$E_g$(SnSe0.9Te0.1) = 0.76 eV. Se0.5Te0.5 is a semiconductor whose band gap is 0.75 eV. The band gap in TlGaSnSe₄ amounts to 1.95 eV. Hg₂GeSe₄ exhibits a band gap of 1.17 eV. FePSe₃ has a band gap of approximately 1.3 eV. GaV₄Se₈ possesses a band gap of 0.17 eV.